The band gap of Cs2In2Cl6 is about 3.0 eV.

The conduction band of AgInSnSe4 lies 0.94 eV above its valence band.

What is the band gap of Ir6In32S21? It is 1.48 eV.

Another example is Al0.9In1.1Se3, with a band gap of about 2.3 eV.

Consider Ca2InSbO6, which has a band gap of 4.5 eV.

Indium hydroxide (In(OH)3) (Eg = 5.15 eV) is an insulator.